CFe2Si2Y2 has a bandgap of 0 eV. It is a metal.

For PrRh2Si2, the bandgap is zero.

$E_g$(Mg2Ge0.4Si0.6) = 0.75 eV.

Si4Al2O2N6 is an insulator whose bandgap is 6.2 eV.

The bandgap of Co2MnSi is 0 eV, as it is metallic.

Na4MgSi2Se6 is characterized by a bandgap of about 2.85 eV.

Mn3Si has a bandgap of 0 eV. It is a metal.

The bandgap of CuInSnSe4 (0.71 eV) is narrower than that of SnS0.3Se0.7 (0.91 eV).

With a bandgap of approximately 1.21 eV, CuIn3Se5 is a semiconductor.